KSr4B3O9 and potassium iodate (KIO3) have band gaps of 3.91 and 4.02 eV, respectively. The accepted value for the band gap of potassium hexabromotellurate(IV) is approximately 2.17 eV. Take the band gap of potassium chloride (KCl) to be 8.5 eV. Take the band gap of K3Ta3Si2O13 to be approximately 4.1 eV. KHfCuS3's band gap is around 1.7 eV. Potassium chlorate(VII) (KClO4)'s band gap is approximately 6.0 eV. KBi3S5 is a semiconductor whose band gap is 1.26 eV. KSrPS4 is known to have a band gap of approximately 3.92 eV. E_g(K3Sb (α)) = 1.1 eV.